It takes approximately 2.41 eV to lift an electron across the band gap of CsPbBr2.4Cl0.6. CsPbBr2.7Cl0.3 exhibits a band gap of 2.36 eV. The band gap in cesium palladium(IV) bromide (Cs2PdBr6) amounts to 1.6 eV. Rb3Sb2Br9 has a band gap of 2.48 eV.